## CuBiSeO (P4/nmm, polycrystal, 295 K)
Measured results
mean speed of sound: 2.1 km/s

## Cu2.88Ag0.12SbSe4 (I-42m, 95.9% dense, 295 K)
Measured results
mean speed of sound: 2.2 km/s

## Cu2Ga0.01Ge0.99Se3 (Imm2)
Measured results
mean speed of sound: 2.4 km/s

## Ca3Fe2Si3O12 (Ia-3d)
Measured results
mean speed of sound: 5.4 km/s